UNi2Ge2 is a metallic conductor, and has no band gap. The conduction band of NiCr2O4 lies around 1.8 eV above its valence band. CaNi2 is a metallic conductor, and has no band gap. What is the band gap of Ce2Ni3Si5? It has none, as it is a metal. With a band gap of 4.7 eV, NiCl2 is a wide-gap material. What is the band gap of Ni? It has none, as it is a metal.